Going from NiPSe3 to RbTb2CuSe4, the energy gap rises from 1.2 eV to 1.62 eV.